| Material | Bandgap (eV) |
|---|---|
| chrome carbide | 0 |
| chromium triiodide | 1.2 |
| trichromium silicide (Cr₃Si) | 0 |
| chromium disilicide | 0.35 |
| CrFeO₃ | 1.67 |
| Cr₃B₄ | 0 |